Ni3Al
Bandgap: 0 eV

Sr2Ni0.8Zn0.2TeO6
Bandgap: 3.76 eV

Ta2NiS5
Bandgap: 0.27 eV

YNiGe3
Bandgap: 0 eV

NiAl2O4
Bandgap: 3.34 eV

TiNi2Sn
Bandgap: 0 eV